Ne (Fm-3m) was studied experimentally, and its electronic permittivity equals 1.2. La2CoMnO6 (P21/c, ceramic, monoclinic double perovskite, 300 K) was studied experimentally, and its electronic permittivity equals 3.8. SnS (Pnma, along c, 300 K) was studied experimentally, and its electronic permittivity equals 14. Sr2VO4 (I4/mmm, polycrystal, 280 K) was studied experimentally, and its electronic permittivity equals 5.8. As measured, LuF3 (Pnma, along a, 295 K) is found to have an electronic permittivity of 2.5. CuCl (F-43m) was studied experimentally, and its electronic permittivity equals 3.6. Eu(CdP)2 (P-3m1, in the basal plane, 10 K) was studied experimentally, and its electronic permittivity equals 12. As measured, Al0.64In0.13Ga0.23N (P63mc, in the basal plane) is found to have an electronic permittivity of 4.5. As measured, SiC (F-43m, 3C (beta, cubic zinc blende)) is found to have an electronic permittivity of 6.5. B (R-3m) was studied experimentally, and its electronic permittivity equals 6.5. CsCl (Pm-3m) was studied experimentally, and its electronic permittivity equals 2.6. AlN (P63mc, film, in the basal plane) was studied experimentally, and its electronic permittivity equals 4.1. As measured, EuTiO3 (Pm-3m, ceramic, perovskite, 300 K) is found to have an electronic permittivity of 5.9. Ga2O3 (R-3c, film, alpha (corundum, rhombohedral), along c, 300 K) was studied experimentally, and its electronic permittivity equals 3.8.